Cu3N possesses a band gap of around 1.75 eV.

CuV2S4 is a metal, with no band gap.

The conduction band of KHfCuSe3 lies about 1.3 eV above its valence band.

Cu2MgSiS4 has a 3.2 eV band gap.